| Material | $E_g$ (eV) |
|---|---|
| Sr2YNbO6 | 3.9 |
| SmNbO4 | 4.95 |